Ag₂SO₄ is a wide-gap material. Its band gap is around 3.86 eV. How wide is the band gap in Pb₃P₂S₈? It's 2.4 eV. Take the band gap of Cu₂Tl₂SnS₄ to be around 1.4 eV. The accepted value for the band gap of ZnLu₂S₄ is about 3.7 eV.